Bandgap
- NbB2: 0 eV
- B2LaRh3: 0 eV
- Ru7B3: 0 eV
- Re7B3: 0 eV